| Material | Band-gap energy (eV) |
|---|---|
| MgSnN₂ | 2.3 |
| Ti(SnO₂)₂ | 1.5 |
| Nb₅GaSn₂ | 0 |
| BaSn₂S₅ | 2.35 |